Reported measurements

## Ba2TiSi2O8 (P4bm, at 589 nm, along c)
Measured results
refractive index: 1.765

## K2NiF4 (I4/mmm, powder, at 589 nm)
Measured results
refractive index: 1.432